Values from experiment

formula, source, value [GPa]
"BeS (F-43m, powder, 295 K): Pressure at which zinc-blende BeS begins to reappear from the NiAs-type phase on decreasing pressure at room temperature (no pressure medium)", experimental, 43
"P (Cmce, A17 orthorhombic, 300 K): A17 to A7 on compression; upper end of the observed 4.6 to 5.0 GPa interval", experimental, 5
"GdMnO3 (Pnma, powder, orthorhombic perovskite to metrically cubic, 300 K): Pnma to cubic (P213 model), insulator to metal; hysteresis about 6 GPa", experimental, 50
"GaCuO2 (R-3m, 3-layer polytype): Onset pressure, on compression, of the irreversible phase transition of delafossite CuGaO2 that changes the copper environment but not the gallium one (±2 GPa)", experimental, 24
"ZnTe (F-43m, powder, zinc blende to cinnabar): ZnTe-I to ZnTe-II, earlier experiment", experimental, 9.5
"MnGe (P213, powder, cubic B20, 300 K): low-spin to zero-spin (collapse of local Mn moment), paramagnetic state", experimental, 22.7
"In2O3 (Ia-3, powder): Pressure above which cubic bixbyite In2O3 starts to transform to the orthorhombic Rh2O3-II (Pbcn) phase on room-temperature compression in helium; a kinetically delayed onset, not the equilibrium boundary, complete above 46 GPa", experimental, 35.1
"VC (Fm-3m, powder): Resistance of the cell volume to pressure, -V dP/dV at zero pressure (bulk modulus), of carbon-deficient VC0.85, from nearly hydrostatic compression up to 53 GPa (positive: the volume shrinks with pressure; uncertainty 11 GPa)", experimental, 258
"SrVO2H (P4/mmm, powder, tetragonal anion-ordered perovskite): Mott insulator to metal, approximate", experimental, 50
"Li3P (P63/mmc, powder): Pressure above which hexagonal Li3P (P63/mmc) transforms to the cubic Li3Sb-type phase (Fm-3m) on compression at room temperature; the change reverses on release with negligible hysteresis", experimental, 6
"BaMoO4 (I41/a, powder, scheelite to fergusonite): scheelite (I4_1/a) to fergusonite (I2/a), on compression", experimental, 5.8
"Nb (Im-3m, powder): Approximate pressure up to which the measured pressure-volume curve of bcc Nb shows no discontinuity; this is the limit of the experiments, a lower bound for any transition with a volume jump, and not a transition pressure", experimental, 150
"Ca2SnO4 (Pbam, powder, 295 K): Shrinkage of the cell volume under hydrostatic pressure, as the zero-pressure bulk modulus K0 = -V dP/dV of a third-order Vinet fit to room-temperature volumes up to 10 GPa (V0 = 181.12 Å3, K0' = 4.7)", experimental, 125
"CeIn3 (Pm-3m, cubic, 0 K): antiferromagnetic to paramagnetic, Neel temperature suppressed to zero", experimental, 2.55
"Fe (Im-3m, 300 K): Elastic constant C33 of iron after the change from bcc to hcp (epsilon), under 15 GPa of pressure at 300 K; the value for the hcp phase itself, not a difference", experimental, 495
"HoPO4 (I41/amd, zircon, 300 K): onset of zircon to monoclinic (probably monazite-type) phase on compression", experimental, 18.8
"SiO2 (P3121, 873 K): Elastic constant C13 of quartz after heating changes it from trigonal alpha (P3121/P3221) to hexagonal beta (P6222/P6422), at 600 °C. An absolute value, not a difference; up from 12.4 GPa in the same crystal as alpha-quartz at 19 °C", experimental, 34.8
"Pt (Fm-3m): Adiabatic elastic constant C11 of fcc Pt under 21.4 GPa of pressure (helium medium) at room temperature, up from 348.7 GPa at ambient pressure", experimental, 496.2
"PbTe (Fm-3m, powder, NaCl-type to orthorhombic Pnma, 293 K): onset of NaCl-type (Fm-3m) to Pnma transition", experimental, 6.8
"SnSe (Cmcm, powder, 295 K): Hydrostatic pressure above which the Cmcm (Bbmm) structure of SnSe is stable at room temperature (critical pressure of the continuous transition from Pnma; at zero pressure Cmcm is stable only above 807 K)", experimental, 10.5
"FePt (P4/mmm, powder): Zero-pressure bulk modulus K0 of L10 FePt from a third-order Birch-Murnaghan fit to the volume decrease under pressure up to 72.8 GPa at room temperature (with K' = 4.5)", experimental, 231
"Co (Fm-3m, 298 K): Elastic constant c13 of cobalt in the hcp structure (hexagonal axes) instead of fcc, at 298 K", experimental, 102.7
"Ca2N (R-3m, powder, 295 K): Approximate pressure at which Ca2N, compressed at room temperature from the layered R-3m phase, transforms reversibly to Ca2N-II (probably a distorted anti-Th3P4 structure)", experimental, 12
"CaS (Fm-3m): Zero-pressure bulk modulus, -V dP/dV, of rock-salt CaS from its measured compression curve, fitted with B' = 4.2", experimental, 64